For Gd2FeSbO7, the band gap is 2.15 eV. Going from CoSbS to TlSbSe2, the band gap rises from 0.69 eV to 0.82 eV. The valence and conduction bands of K6Sb12O18(SbS3)2 are separated by 2.25 eV. La4Sb3 has no band gap: it is a metal. Cs2AgSbBr6 is characterized by a band gap of 1.64 eV.